E_g(BaZn(SeO3)2) = 3.8 eV.

How wide is the band gap in Na2ZnSn2S6? It's 2.71 eV.

Take the band gap of ZnS0.5Te0.5 to be 2.36 eV.

Consider BaLa2ZnO5, which has a band gap of about 4.7 eV.